Table 9. Band gap of some solids
Material	E_g (eV)
Ag2SrSiS4	2.08
SrPd2Ge2	0